Table 8. Bandgap of some solids
Material	$E_g$ (eV)
Ba₈Al₂IrO₁₄	0.7
Ir₂Y	0
Ir₂Si₂Th	0
ZrIr₂	0
Ir₃La₇	0
Sr₂CeIrO₆	0.3